LiNb0.75Ta0.25O3
Band gap: 4.1 eV

barium lithium fluoride
Band gap: 9.8 eV

Li0.6Ag0.4GaS2
Band gap: 3.4 eV

lithium triniobate (LiNb₃O₈)
Band gap: 3.71 eV

lithium iodate (LiIO₃)
Band gap: 4.37 eV

lithium ditungstate (Li₂W₂O₇)
Band gap: 4.03 eV